Measured properties

Q: What unit cell has been measured for ZnH13C5N2Cl3 (P21, 293 K)?
A: 11.21 Å³ per atom.

Q: What unit cell has been measured for Cu2CdGeSe4 (Pmn21)?
A: a = 8.097 Å, b = 6.893 Å, c = 6.626 Å.

Q: What unit cell has been measured for WS2 (C2/m)?
A: a = 12.87 Å, b = 3.23 Å, c = 5.71 Å.

Q: What unit cell has been measured for ErS (Fm-3m)?
A: a = 5.442 Å, 20.15 Å³ per atom.